How wide is the band gap in HfS1.6Se0.4? It's around 1.73 eV.

LaYbS3 possesses a band gap of 1.6 eV.

The band gap in BaCeCuS3 amounts to 1.8 eV.

Ga2Sn2S5 has a wider band gap (2.14 eV) than Sm2Ti2S2O5 (2.0 eV).

CdGaInS4 has a 2.58 eV band gap.

Cu3LuS3 has a 1.5 eV band gap.

The band gap of K2BaP2S6 is approximately 4.1 eV.

With a band gap of about 2.2 eV, SnS2 is a semiconductor.

How wide is the band gap in La5Cu6O4S7? It's approximately 2.0 eV.